Fe₃C has an energy gap of 0 eV. It is a metal. The energy gap of SiC (α) is about 3.0 eV. Na₃C₃N₃O₃ has an energy gap of 5.06 eV. For ThNi₂B₂C, the energy gap is zero. Take the energy gap of Rb₂HC₃N₃O₃ to be 4.96 eV. CF0.5 is a semiconductor with an energy gap of about 2.2 eV. CH₄N₂O is characterized by an energy gap of 6.18 eV. KPb₂C₂O₆F is characterized by an energy gap of 3.9 eV. The energy gap of Rb₂PdC₂ is about 2.77 eV. C₈Cs has an energy gap of 0 eV. It is a metal.